The band gap is 2.42 eV for ZnSe0.91Te0.09, 1.08 eV for PbIn6Te10, 0.7 eV for Tl2Te3 and 1.66 eV for Cd0.95Mn0.05Te.